Energy gap
- PbSbO2Br: 2.67 eV
- Sn3Sb2: 0 eV
- GaSb: 0.7 eV
- RuSbTe: 0.5 eV